Table 8. Band gap of some solids
Material	Eg (eV)
TiS3	1.07
Li2Ti6O13	3.52
Ti0.9688V0.0312O2	3.22
Ti3N4	0.93